Eg(CsTaN2) = 2.2 eV. NdHfO2N is a wide-gap material with a forbidden gap of 3.4 eV.